ZnIn2S4 (hexagonal) and PrSF have bandgaps of 2.29 and 2.6 eV, respectively. The conduction band of Na6ZnS4 lies approximately 3.47 eV above its valence band. The accepted value for the bandgap of Pu3S4 is around 0.5 eV. The accepted value for the bandgap of La2CuSbS5 is 2.06 eV. For barium zirconium sulfide (BaZrS3), the bandgap is about 1.81 eV.